Experimental results

composition	unit cell (measured)
Rb3HSe2O8 (C2, 4 K)	16.71 Å³ per atom
BaAu2Sb2 (P21/m)	c = 11.102 Å
K3NaFeCl6 (R-3c, 84 K)	a = 11.922 Å, c = 13.761 Å, 25.66 Å³ per atom
(VO)2P2O7 (P21, monoclinic, 300 K)	b = 16.59 Å, c = 9.58 Å
Gd2MgGe2 (P4/mbm)	a = 7.29 Å, c = 4.28 Å
Ru3C10N2O12 (P21/c)	16.28 Å³ per atom
SrMnFeBiO6 (R-3c, 300 K)	a = 5.482 Å, c = 13.411 Å
C14H8N2Se3 (Pca21, 296 K)	a = 16.166 Å, b = 12.751 Å, c = 6.638 Å, 12.67 Å³ per atom
CuBiP2Se6 (P-31c, 293 K)	a = 6.541 Å, c = 13.263 Å, 24.57 Å³ per atom
Ta0.494Hf0.5Nb0.0055W0.0005C0.96 (Fm-3m)	a = 4.552 Å
FeSe2 (Pnnm, 148 K)	a = 4.789 Å, b = 5.777 Å, c = 3.579 Å, 16.51 Å³ per atom
RbHfAgTe3 (P21/m)	a = 8.953 Å, b = 4.196 Å, c = 10.817 Å
C42H28 (P-1, 173 K)	a = 7.02 Å, b = 8.543 Å, c = 11.948 Å
BaFe2P2O7F2 (Pmmn)	a = 6.878 Å, b = 11.847 Å, c = 4.588 Å, 13.35 Å³ per atom
Cs3Ge4Au (Pmmn)	a = 7.179 Å, b = 12.993 Å, c = 6.122 Å
Yb4Al23Ni6 (C2/m)	16.36 Å³ per atom